Another example is InCuSnS4, with a band gap of approximately 1.52 eV.

The band gap in nickel gallium sulfide (NiGa2S4) amounts to 1.5 eV.

HfSiS is a metal (Eg = 0 eV).

The band gap in La3GaS5O amounts to 2.3 eV.

How wide is the band gap in BaAu2S2? It's about 2.49 eV.

What is the band gap of GdScS3? It is around 2.1 eV.

Cu3BiS3 is a semiconductor whose band gap is around 1.2 eV.

The band gap of Bi1.1Sb0.9Te2S (0.36 eV) is narrower than that of CsAgCdS2 (2.42 eV).

Iron thiosilicate has a band gap of 1.54 eV.